Some typical values of the band-gap energy are 2.65 eV for ZnHg3S2Cl4, 1.97 eV for HgEuGeSe4, 1.56 eV for BaHgSe2, 3.26 eV for Hg3Bi2S2Cl8, 2.4 eV for K2Hg3Sn2S8 and 2.9 eV for Cs2HgSe2.